Sr2YTaO6
Band gap: 4.7 eV

Ru2YZn20
Band gap: 0 eV

Ru2Y
Band gap: 0 eV

Y2InSbO7
Band gap: 2.62 eV